Os (P63/mmc, powder, 300 K): Slope of the axial ratio c/a with hydrostatic pressure, d(c/a)/dP, from a linear fit over 0 to 25 GPa at room temperature (c/a = 1.57993 at zero pressure); positive means c/a rises on compression | measured | value 1.2505 1e-4 1/GPa
Os (P63/mmc, powder): Slope of the axial ratio c/a with pressure, d(c/a)/dP, between 25 and 60 GPa, from a piecewise linear fit to measured ratios; positive means c/a rises on compression | measured | value 0.86 1e-4 1/GPa
Mg (P63/mmc, powder, 300 K): Initial slope d(c/a)/dP of the axial ratio of hcp Mg at room temperature (negative: c/a falls on compression), the linear term of the fit c/a = 1.624 - 9.3e-4 P + 2.5e-5 P^2 for P below 18.6 GPa | measured | value -9.3 1e-4 1/GPa